Experimental results

By experiment, one obtains for CdSe (P63mc, polycrystal, 295 K) a Young's modulus of 42 GPa.

Measurements on Nb6.9Co6.1 (R-3m) yield a Young's modulus of 251 GPa.

Measurements on TaC0.94 (Fm-3m, 98.3% dense) yield a Young's modulus of 458 GPa.

By experiment, one obtains for HfTa4C4.7 (Fm-3m, 97.7% dense) a Young's modulus of 459 GPa.

Measurements on Mn6Si7Ni16 (Fm-3m, polycrystal) yield a Young's modulus of 220 GPa.

By experiment, one obtains for Nb1.08Co1.92 (P63/mmc) a Young's modulus of 261 GPa.

Measurements on Ti2AlC (P63/mmc, polycrystal) yield a Young's modulus of 278 GPa.

Measurements on Ti0.85Hf0.15N (Fm-3m, film) yield a Young's modulus of 504 GPa.

By experiment, one obtains for Ti3SiC2 (P63/mmc, ceramic, hexagonal 312 MAX phase, 300 K) a Young's modulus of 339 GPa.

By experiment, one obtains for TiSi2 (Fddd) a Young's modulus of 278 GPa.

By experiment, one obtains for Ta0.58Ti0.42C (Fm-3m) a Young's modulus of 479 GPa.

Measurements on Ti3Nb2C3N2 (Fm-3m) yield a Young's modulus of 480 GPa.

By experiment, one obtains for CrN0.97 (Fm-3m) a Young's modulus of 324 GPa.

Measurements on Ta0.04V0.96C (Fm-3m) yield a Young's modulus of 430 GPa.

By experiment, one obtains for Ti5Si3 (P63/mcm) a Young's modulus of 234 GPa.

By experiment, one obtains for BeNi (Pm-3m) a Young's modulus of 186 GPa.

By experiment, one obtains for TiO2 (P42/mnm) a Young's modulus of 285 GPa.